Tl2In2SeS3 exhibits a band gap of 2.19 eV.

ScTlS2 is a semiconductor with a band gap of 1.51 eV.

TlCl possesses a band gap of 3.2 eV.

The accepted value for the band gap of Tl2GeS3 is 2.3 eV.

CaTl3 is a metallic conductor, and has no band gap.

The valence and conduction bands of Tl4PbTe3 are separated by 0.19 eV.

The accepted value for the band gap of TlS2 is around 1.4 eV.

What is the band gap of La3Tl? It has none, as it is a metal.

For TlMo6S8, the band gap is zero.

Take the band gap of Tl2Au4S3 to be around 1.63 eV.